It takes 2.1 eV to lift an electron across the bandgap of ferric vanadate (FeVO₄). What is the bandgap of NdVO₄ (zircon)? It is about 3.72 eV. Going from V₅O₉ to BaV₂SeO₈, the bandgap rises from 0.2 eV to 2.13 eV.